The band gap of Pd3Te is 0 eV, as it is metallic.

Take the band gap of K2Cd2Te3 to be around 1.93 eV.

Cd0.9Zn0.1Te is a semiconductor with a band gap of about 1.57 eV.

The band gap of CuInTe2 (0.95 eV) is narrower than that of Zn3Pb3TeP2O14 (4.9 eV).

The conduction band of Sr2Ni0.4Zn0.6TeO6 lies 3.86 eV above its valence band.

For CuGaTe2, E_g = 1.23 eV.

Another example is Cd0.2945Hg0.7055Te, with a band gap of around 0.22 eV.

BaTeH2(OF2)2 has a band gap of 5.9 eV.

The accepted value for the band gap of Pb0.94Sn0.06Se0.94Te0.06 is 0.16 eV.